Band gap
- PbTe0.65Se0.35: 0.3 eV
- Ag2PbGeS4: 1.68 eV
- KPb2Br5: 4.12 eV
- PbVO2(SeO3)F: 2.69 eV